Energy gap
- Sr5Nb4O15: 4.04 eV
- neodymium indate (NdInO3): 4.13 eV